[measured] CeB6 (Pm-3m, (210) face): work function = 2.4 eV
[measured] LaB6 (Pm-3m, (100) face, 300 K): work function = 2.7 eV
[measured] Yb (Fm-3m): work function = 2.6 eV
[measured] LuFeO3 (P63cm, film, (001) face, hexagonal): work function = 4.6 eV
[measured] Ag (Fm-3m, surface, (111) face, fcc): work function = 4.5 eV
[measured] C (P63/mmc, monolayer, graphene monolayer on H-terminated SiC): work function = 4.8 eV
[measured] Pb (Fm-3m, surface, (111) face, 78 K): work function = 3.8 eV
[measured] SnO2 (P42/mnm, nanostructure): work function = 4.4 eV
[measured] Se (P3121, film): work function = 4.8 eV